Energy gap
- ScCuS2: 2.05 eV
- SnS0.4Se1.6: 1.41 eV
- PrLuSe3: 1.56 eV
- Cu2ZnSnS1.84Se2.16: 1.27 eV
- CsInSe2: 2.81 eV
- copper zinc silicon selenide: 2.2 eV
- SnSe0.9Te0.1: 0.76 eV
- Pb2Se2O7: 3.49 eV
- Cd0.45Mg0.55Se: 2.82 eV
- Ga0.8In1.2Se3: 2.19 eV